For Cr5B3, the forbidden gap is zero. LaRh3B is a metal ($E_g$ = 0 eV). Dinickel boride (Ni2B) is a metal, with no forbidden gap. Take the forbidden gap of KSr4B3O9 to be approximately 3.91 eV. B (β-rhombohedral) is a semiconductor with a forbidden gap of 1.56 eV. CeIr2B2 is a metal, with no forbidden gap.